Band-gap energy
- CsAl0.33W1.67O6: 3.5 eV
- OsW: 0 eV
- Cu₂WS₄: 2.1 eV
- CsNbWO₆: 3.5 eV
- Sr₂MgWO₆: 3.6 eV
- NiWO₄: 2.97 eV